| Material | E_g (eV) |
|---|---|
| Pb0.6Ge0.4Se | 0.4 |
| La2NiGe3 | 0 |
| AgGaGe2Se6 | 2.15 |
| Na2SrGeS4 | 3.8 |
| Ge5La | 0 |
| Co2GeO4 | 3.16 |